Reported measurements

## SiC (P63mc, 4-layer polytype, 298 K): Longitudinal piezoresistance coefficient pi11 of p-type 4H-SiC at 298 K: fractional change of resistance per unit uniaxial (not biaxial) stress perpendicular to c, with current along the stress, the same for all directions in the basal plane; positive means resistance rises under tension (mobility and hole density not separated)
Lab-measured results
value: 6.43 1e-11 1/Pa